RbSb possesses a band gap of 0.88 eV.

Consider Rb₃Bi₂Br₉, which has a band gap of 2.62 eV.

Rb₂PdC₂ possesses a band gap of approximately 2.77 eV.

Consider Rb₂TiCu₂S₄, which has a band gap of about 2.19 eV.

Rb₂AgPS₄'s band gap is about 2.6 eV.

RbPb₂Br₅ has a wider band gap (3.51 eV) than RbHfCuS₃ (1.7 eV).

Rb₂TeCl₆ is a semiconductor whose band gap is 2.38 eV.

With a band gap of 2.23 eV, RbBiGeS₄ is a semiconductor.

Rb₄GeP₄S₁₂ (Eg = 3.0 eV) is a semiconductor.